Cu2ZnSn0.5Ge0.5S4 is a semiconductor whose bandgap is 1.94 eV. How wide is the bandgap in copper manganese tin selenide? It's around 0.88 eV. Cs2SnCl5.6Br0.4 has a bandgap of around 3.87 eV. AuSn is a metal (E_g = 0 eV). It takes 3.9 eV to lift an electron across the bandgap of tin dichloride (SnCl2). The bandgap in Ga2GeSnSe6 amounts to approximately 1.98 eV. Another example is SrZnSnSe4, with a bandgap of 2.14 eV. Na4SnSe4 has a bandgap of 2.17 eV. CsSn0.28Ge0.72Br3 has a 2.3 eV bandgap. GeSnS3 possesses a bandgap of 2.23 eV.